BiPt has a band gap of 0 eV. It is a metal. UPt4Au is a metal (Eg = 0 eV). Pt3Th7 has no band gap: it is a metal. What is the band gap of V3Pt? It has none, as it is a metal.